{"formula": "CeLuO3 (Pnma, powder)", "source": "lab-measured", "unit cell": "a = 5.997 Å, c = 5.793 Å"}
{"formula": "C8H10O4 (P21, 291 K)", "source": "lab-measured", "unit cell": "a = 5.388 Å, b = 12.812 Å, c = 6.044 Å"}
{"formula": "C22H23NO2S (P-1, 296 K)", "source": "lab-measured", "unit cell": "9.73 Å³ per atom"}
{"formula": "TbNiGe (Pnma, 293 K)", "source": "lab-measured", "unit cell": "c = 7.295 Å"}